Laboratory data

By experiment, one obtains for InSb (F-43m, 298.15 K) a heat capacity of 49.5 J/(mol K). Measurements on Tm (P63/mmc, 298.15 K) yield a heat capacity of 27 J/(mol K). Measurements on TiS2 (P-3m1, 298.15 K) yield a heat capacity of 67.35 J/(mol K). Measurements on PdS (P42/m, 298.15 K) yield a heat capacity of 43.64 J/(mol K). Measurements on EuCu2As2 (I4/mmm, 295 K) yield a heat capacity of 124 J/(mol K). By experiment, one obtains for Bi2Rh3S2 (C2/m, parkerite-type monoclinic, room-temperature phase, 300 K) a heat capacity of 172.6 J/(mol K). By experiment, one obtains for Zn2SiO4 (R-3, 298.15 K) a heat capacity of 123.3 J/(mol K). By experiment, one obtains for Cr7C3 (Pnma, 298 K) a heat capacity of 209.2 J/(mol K). By experiment, one obtains for CaMoO4 (I41/a, 298.15 K) a heat capacity of 115 J/(mol K). Measurements on KAl(SO4)2 (P321, 298.15 K) yield a heat capacity of 193.1 J/(mol K). By experiment, one obtains for LiI (Fm-3m, 298.15 K) a heat capacity of 51 J/(mol K). By experiment, one obtains for Si (Fd-3m, 300 K) a heat capacity of 20 J/(mol K). By experiment, one obtains for NaOH (Cmcm, 298.15 K) a heat capacity of 59.49 J/(mol K). Measurements on FeCO3 (R-3c, 298.15 K) yield a heat capacity of 82.1 J/(mol K). Measurements on SrCl2 (Fm-3m, 298.15 K) yield a heat capacity of 75.6 J/(mol K). Measurements on Fe0.99O (Fm-3m, powder, wüstite, 298 K) yield a heat capacity of 47.42 J/(mol K). Measurements on Al2SiO4F2 (Pnma, 298.15 K) yield a heat capacity of 143.6 J/(mol K). Measurements on MnS (Fm-3m, 298.15 K) yield a heat capacity of 49.98 J/(mol K). Measurements on GaSb (F-43m, 298.15 K) yield a heat capacity of 48.5 J/(mol K). By experiment, one obtains for Li2O (Fm-3m, 298.15 K) a heat capacity of 54.09 J/(mol K). Measurements on Nb2.8SiNi2O0.44 (Fd-3m, 295 K) yield a heat capacity of 143 J/(mol K). Measurements on Cu2O (Pn-3m, 298.15 K) yield a heat capacity of 63.6 J/(mol K). Measurements on NaAlSi3O8 (P-1, 298.15 K) yield a heat capacity of 205 J/(mol K). Measurements on CuBr (F-43m, 298.15 K) yield a heat capacity of 54.7 J/(mol K). By experiment, one obtains for KAlO2 (Pbca, 298.15 K) a heat capacity of 76.16 J/(mol K). By experiment, one obtains for V3Te4 (C2/m, 298.15 K) a heat capacity of 181 J/(mol K). Measurements on C6H8O4 (P-1, 298 K) yield a heat capacity of 199.3 J/(mol K). By experiment, one obtains for HfO2 (P21/c, 298.15 K) a heat capacity of 60.3 J/(mol K). By experiment, one obtains for Gd2O3 (C2/m, 298.15 K) a heat capacity of 105.1 J/(mol K). By experiment, one obtains for C3H7NO2S (P212121, powder, 298.15 K) a heat capacity of 144.6 J/(mol K). Measurements on KMnO4 (Pnma, 298.15 K) yield a heat capacity of 118 J/(mol K). Measurements on SrSiO3 (C2/c, 298.15 K) yield a heat capacity of 88.5 J/(mol K).